For AuTh₂, the band gap is zero.

PdTh₂ is a metal, with no band gap.

K₂Cu₂ThS₄ is a semiconductor. Its band gap is about 2.17 eV.

Pt₃Th₇ has a band gap of 0 eV. It is a metal.